The forbidden gap in NaVO3 amounts to about 3.1 eV. La2Mn2Se2O3 and Ce2O3 have forbidden gaps of 1.38 and 2.4 eV, respectively. Take the forbidden gap of Na2SnO3 to be 4.2 eV. CdGa2O4 (E_g = 3.5 eV) is a wide-gap material. BiOBr is a semiconductor with a forbidden gap of around 2.75 eV.